The band gap of Rh2S3 (0.8 eV) is narrower than that of CdHgC4(SN)4 (3.27 eV). For InS, $E_g$ = 1.9 eV. What is the band gap of MnTa3S6? It has none, as it is a metal.